It takes 1.4 eV to lift an electron across the band gap of AgGa0.5In0.5Se2.

Going from indium(III) nitride to AgIn5S8, the band gap rises from 0.7 eV to 1.8 eV.

InPb is a metal (E_g = 0 eV).

The conduction band of Cs2In2Cl6 lies about 3.0 eV above its valence band.

The band gap of CePdIn is 0 eV, as it is metallic.